Values from experiment

TbS (Fm-3m) | experimental | unit cell a = 5.516 Å, 20.98 Å³ per atom
Li2IrO3 (Fddd, orthorhombic hyperhoneycomb) | experimental | unit cell a = 5.91 Å, b = 8.456 Å, c = 17.827 Å
C8H6BrIN2O3 (P-1, 293 K) | experimental | unit cell 13.09 Å³ per atom
Na2B4O11 (P21/c) | experimental | unit cell 14.02 Å³ per atom
RbPbBr3 (Pnma) | experimental | unit cell a = 9.354 Å, b = 4.591 Å, c = 16.372 Å
ThRhGe (Pnma, powder, TiNiSi-type orthorhombic, 300 K) | experimental | unit cell a = 7.287 Å, b = 4.394 Å, c = 7.633 Å
RbNiF3 (P63/mmc) | experimental | unit cell a = 5.843 Å, c = 14.31 Å, 14.10 Å³ per atom
Na3Pr14Ru6O36 (R-3c, 294 K) | experimental | unit cell a = 9.738 Å, c = 55.572 Å, 12.89 Å³ per atom
Sr2SnH8O8 (P21/c) | experimental | unit cell 9.86 Å³ per atom
Au0.73Ni0.27Sn4 (Ccce) | experimental | unit cell a = 6.448 Å, b = 11.606 Å, c = 6.441 Å
C8H9N2O2 (P-1, 120 K) | experimental | unit cell 9.36 Å³ per atom
Na4Mn2P2O7F6 (P2/c, 293 K) | experimental | unit cell 12.07 Å³ per atom
Cs3Bi2Br9 (P-3m1, powder, trigonal (I), 300 K) | experimental | unit cell a = 7.969 Å, c = 9.858 Å
CeCrS2O (C2/m) | experimental | unit cell 16.96 Å³ per atom
EuNi12B6 (R-3m) | experimental | unit cell a = 9.551 Å, c = 7.408 Å, 10.27 Å³ per atom
Mg3Ru2 (P4132) | experimental | unit cell a = 6.929 Å, 16.63 Å³ per atom